Consider lithium nickelate (LiNiO2), which has a forbidden gap of 0.4 eV. $E_g$(Sr2NiTeO6) = 3.71 eV. The forbidden gap of Ni2MnGa is 0 eV, as it is metallic. TiNi2Al is metallic, so its forbidden gap is 0 eV.